chromium tribromide
Forbidden gap: 1.48 eV

sodium bromide
Forbidden gap: 7.5 eV